Experimental results

[experimental] FeB4 (Pnnm): Pressure derivative of the bulk modulus, K' = dK/dP at zero pressure (positive: stiffens under compression), from a third-order Birch-Murnaghan fit of unit-cell volume against pressure up to about 40 GPa at room temperature, with K0 = 252(5) GPa; uncertainty 0.3: value = 3.5 1
[experimental] WC (P-6m2, powder): Axial ratio c/a of hexagonal WC holding about 0.01 dissolved O per formula unit (0.10 wt% O, 6.1 wt% C). This is the ratio itself, not a change; no oxygen-free sample was measured for comparison: value = 0.9762 1
[experimental] Mn5Si3 (P63/mcm, powder, 270 K): Fraction of the 6g metal sites occupied by Fe in Mn2Fe3Si3 (60% of Mn replaced by Fe; a random distribution would give 0.6): value = 0.391 1
[experimental] AgBr (Fm-3m): Distribution coefficient of dilute Ag2S in AgBr on freezing: sulfur concentration in the crystal divided by that in the melt (below 1 means that sulfur prefers the melt): value = 0.24 1
[experimental] Os (P63/mmc, powder, 300 K): Pressure derivative of the isothermal bulk modulus dK/dP at zero pressure, from a third-order Birch-Murnaghan fit (K0 = 411 GPa) to hydrostatic compression up to 75 GPa at 300 K; positive means stiffening under pressure: value = 4 1
[experimental] AlN (Fm-3m, polycrystal): Pressure derivative of the bulk modulus, K0' = dK/dP at zero pressure, of rocksalt (B1) AlN (positive: stiffens under compression); Birch-Murnaghan fit to the isotherm reduced from shock Hugoniot data up to 150 GPa, with K0 = 304 GPa; uncertainty 0.2: value = 3.9 1
[experimental] Zr (P63/mmc): Ratio of the resistivity of hcp Zr (its maximum, at 1129 K) to that of bcc Zr (its minimum, at 1177 K) across the hcp-to-bcc transformation (above 1 means bcc is lower): value = 1.18 1
[experimental] Al2SiO5 (Pnnm): Pressure derivative of the isothermal bulk modulus of andalusite, K' = dK/dP at zero pressure (positive: stiffens), from a third-order Birch-Murnaghan fit with K0 = 144.2 GPa to volumes between 1 bar and 9.8 GPa: value = 6.8 1
[experimental] TbFeO3 (Pnma, powder, orthorhombic perovskite): B0' from third-order Birch-Murnaghan fit: value = 4 1
[experimental] KF (Fm-3m): Half the fractional Stokes shift of the F centre in KF (a neutral F vacancy holding one electron), (1 - E_emission/E_absorption)/2; positive means that emission lies below absorption: value = 0.211 1
[experimental] VN (Fm-3m, 295 K): Pressure derivative of the bulk modulus, K0' = dK/dP at zero pressure (positive: stiffens on compression), from volume against pressure to 76 GPa in silicone oil at room temperature (fitted together with K0 = 328.4 GPa): value = 5.86 1
[experimental] BaTiO3 (P63/mmc, 6-layer polytype, powder, 295 K): Fraction of the face-sharing anion site (O1, 6h) occupied by hydride in 6H-BaTiO2.54H0.46 at room temperature; the corner-sharing site (O2, 12k) stays fully occupied by oxygen: value = 0.46 1
[experimental] Li2O (Fm-3m, powder): Mode Grüneisen parameter (-dln(frequency)/dln(volume)) of the Raman-active T2g phonon of antifluorite Li2O under near-hydrostatic compression, not biaxial strain, evaluated at 50 GPa and room temperature, where the mode lies at 758 cm-1. Positive means the mode stiffens as the volume shrinks; uncertainty 0.1: value = 1.3 1
[experimental] MgGeO3 (R-3, ilmenite): K', earlier measurement: value = 3.6 1
[experimental] CdSiP2 (I-42d, 40 K): EPR g value (dimensionless; the free electron's is 2.0023) of the neutral phosphorus vacancy V_P(0), a spin-1/2 donor, in CdSiP2, with the magnetic field along [001], at 40 K under 632.8 nm light: value = 2.007 1
[experimental] PbSe (Fm-3m, powder, rock salt, 298 K): K0 prime, third-order Birch-Murnaghan (abstract prints 5.4): value = 5.5 1
[experimental] SiO2 (P41212): Ratio of the fractional shortening of c to that of a in alpha-cristobalite under hydrostatic pressure up to about 1.6 GPa (above 1 means c is the softer axis): value = 1.5 1
[experimental] MnHO2 (P21/c): Pressure derivative of the bulk modulus, dK/dP at zero pressure (positive: stiffens under compression), from a third-order Birch-Murnaghan fit to 12.7 GPa at room temperature with K0 = 86(2) GPa: value = 6.8 1
[experimental] NbC (Fm-3m, 295 K): Pressure derivative of the isothermal bulk modulus of NbC, dB/dP at zero pressure (positive means stiffer under compression), from room-temperature compression up to 38.0 GPa; uncertainty 1.5, fitted together with B0 = 281(6) GPa: value = 6.2 1
[experimental] V (Im-3m, 300 K): Pressure derivative of the bulk modulus K' = dK/dP of vanadium at zero pressure (positive: stiffens under compression), from an AP2 equation-of-state fit to room-temperature volumes up to 118 GPa (K0 = 158.9 GPa; the fit spans the bcc phase and its slight rhombohedral distortion above 40 GPa): value = 3.58 1
[experimental] ReB2 (P63/mmc): Rise of the bulk modulus with hydrostatic pressure, dK/dP at zero pressure (positive means stiffening), from an equation of state with K0 = 366 GPa fitted to the hydrostatic component of compression extracted from radial diffraction up to 74 GPa: value = 4.3 1
[experimental] Ni2SiO4 (Pnma, olivine, 300 K): K'T0, third-order Birch-Murnaghan: value = 4.5 1
[experimental] BeSe (F-43m): Volume of zinc-blende BeSe at which it transforms under pressure to the NiAs structure, as a fraction of its zero-pressure volume (Vt/V0): value = 0.715 1
[experimental] In (I4/mmm, powder, 295 K): Room-temperature axial ratio c/a of the face-centred tetragonal cell (1 for fcc) of indium with 6 at.% Hg, reached by a steady fall from 1.0757 as Hg is added: value = 1.0429 1